Table 2. Bandgap of some solids
Material	$E_g$ (eV)
Li0.062Ni0.938O	3.89
NiPtSi	0
Ni12P5	0
NiMnSb	0
NiAs	0
NiF2	9.0
Ni0.5Zn0.5Fe2O4	2.02
FeNi2Se4	0
Ni2MnGa	0
Ni3Th7	0